Reported measurements

Experiments find that Ni0.25Cu0.75Al2O4 (Fd-3m) has a unit cell of a = 8.078 Å.
Experiment gives NaMn(GeO3)2 (C2/c, powder, 295 K) a unit cell of a = 9.851 Å, b = 8.758 Å, c = 5.583 Å.
Experiment gives CaAgP (P-62m, powder) a unit cell of a = 7.045 Å, c = 4.174 Å.
Experiments find that BaHf0.54Zr0.46S3 (Pnma) has a unit cell of a = 7.047 Å, b = 9.922 Å, c = 7.016 Å.
Experiment gives Sc2Cd3Ge3O12 (Ia-3d) a unit cell of a = 12.458 Å, 12.08 Å³ per atom.
Experiment gives SmCuMo2O8 (Pbca) a unit cell of a = 9.796 Å, b = 14.697 Å, c = 10.302 Å, 15.45 Å³ per atom.
Experiments find that AgC4O3N2H7 (C2221, 296 K) has a unit cell of a = 7.425 Å, b = 8.019 Å, c = 21.537 Å, 9.43 Å³ per atom.
Experiments find that Ag5SbS4 (Cmc21, 293 K) has a unit cell of a = 7.833 Å, b = 12.458 Å, c = 8.527 Å.
Experiments find that PuNi2 (Fd-3m) has a unit cell of a = 7.16 Å, 15.29 Å³ per atom.
Experiment gives Sr3Fe2F2O5 (I4/mmm, powder) a unit cell of a = 3.908 Å, c = 21.383 Å.
Experiment gives KSi18C14O40 (P-6m2, 273 K) a unit cell of a = 13.227 Å, c = 7.538 Å, 15.65 Å³ per atom.
Experiments find that CsK2 (P63/mmc) has a unit cell of a = 9.065 Å, c = 14.755 Å, 87.50 Å³ per atom.
Experiments find that CaMnSiO4 (Pnma) has a unit cell of c = 4.92 Å.
Experiment gives Cs2O2 (Immm) a unit cell of a = 4.322 Å.
Experiments find that Tb2FeSi2 (C2/m) has a unit cell of 19.24 Å³ per atom.
Experiment gives LaInO3 (Pnma, orthorhombic perovskite, b, setting) a unit cell of b = 5.938 Å.
Experiments find that GaN (P63mc, film) has a unit cell of a = 3.196 Å, c = 5.178 Å.
Experiments find that MoO3 (Pnma, powder, orthorhombic layered alpha) has a unit cell of a = 3.958 Å, b = 13.864 Å, c = 3.698 Å.
Experiment gives Ca4Bi6O13 (Amm2, powder) a unit cell of b = 17.38 Å.
Experiment gives V3Ag2TeS6 (P-62m, 293 K) a unit cell of a = 5.535 Å, c = 8.025 Å.
Experiment gives EuMo6S8 (P-1, 40 K) a unit cell of 18.67 Å³ per atom.
Experiments find that MnBiS2Cl (Pnma) has a unit cell of a = 9.502 Å, b = 3.88 Å, c = 12.305 Å, 22.68 Å³ per atom.
Experiment gives SnICl (Pnma) a unit cell of a = 8.42 Å, b = 4.43 Å, c = 10.04 Å.
Experiments find that GdBO3 (R32) has a unit cell of a = 6.636 Å, c = 26.706 Å, 11.32 Å³ per atom.
Experiment gives Ta0.8Hf0.2C (Fm-3m) a unit cell of a = 4.482 Å.
Experiments find that EuS2 (P21/c, 293 K) has a unit cell of b = 3.955 Å.
Experiments find that FePH4O6 (P21/c, 295 K) has a unit cell of 9.36 Å³ per atom.
Experiment gives NdMn7O12 (C2/m, powder, 100 K) a unit cell of b = 7.332 Å.
Experiment gives Eu5Sn3S12 (Pmc21) a unit cell of a = 3.924 Å, b = 20.219 Å, c = 11.509 Å, 22.83 Å³ per atom.
Experiments find that DyTaO4 (P2/c) has a unit cell of a = 5.14 Å.
Experiments find that LaGaO3 (Pnma, polycrystal, 95% dense) has a unit cell of b = 7.773 Å.
Experiment gives YbPO4 (I41/amd) a unit cell of a = 6.809 Å, c = 5.964 Å, 11.52 Å³ per atom.